Sc₆RhTe₂ is a metal (Eg = 0 eV).

TeO₂'s forbidden gap is 3.8 eV.

Pr₂TeO₂ has a forbidden gap of about 2.6 eV.

Bi0.3Sb1.7Te3 possesses a forbidden gap of 0.2 eV.